Experimental results

| composition | spin stiffness [meV Å²], measured |
|---|---|
| Fe (Im-3m, extrapolated to 0 K, by neutron scattering) | 330 |
| CdCr2Se4 (Fd-3m, from 0.35 to 5 K, from the magnons' heat capacity, on a polycrystal) | 33.5 |